Ar is an insulator. Its band gap is around 14.2 eV. Am has a band gap of 0 eV. It is a metal. What is the band gap of BaAlGe? It has none, as it is a metal. CuAlCl4 is a wide-gap material. Its band gap is about 4.39 eV. MoAl3 is a metal, with no band gap. Ti3AlC2 has no band gap: it is a metal. What is the band gap of Al4SiC4? It is about 2.5 eV. Consider Al0.28In1.72Se3, which has a band gap of approximately 2.0 eV. Eg(Y3Sc2Al3O12) = 6.0 eV. Li5AlSe4 (Eg = 3.65 eV) is a wide-gap material.